Going from C₂₄H₆₆N₆O₃Bi₃I₁₇ to ThNF, the gap rises from 1.59 eV to 3.0 eV.

The conduction band of NaH₄C₃N₃O₄ lies about 5.06 eV above its valence band.

LaCo₂AsN has no gap: it is a metal.